The energy gap of NaBiMoWO8 (3.24 eV) is narrower than that of Rb2Ba(MoO4)2 (4.4 eV).

SiMo3 is a metal ($E_g$ = 0 eV).

How wide is the energy gap in Y2Mo4O15? It's approximately 3.5 eV.

Na2Te3Mo3O16 is a semiconductor with an energy gap of approximately 2.95 eV.

LaMo6Se8 is a metal ($E_g$ = 0 eV).